BaHf0.176Zr0.824S3 is a semiconductor whose bandgap is approximately 1.88 eV. It takes approximately 1.88 eV to lift an electron across the bandgap of BaHf0.331Zr0.669S3. The bandgap of ZrAl is 0 eV, as it is metallic. The valence and conduction bands of CsZr0.5W1.5O6 are separated by 3.5 eV. For BaZr0.999Bi0.001O3, $E_g$ = 4.9 eV. Zr3Pb is a metallic conductor, and has no bandgap.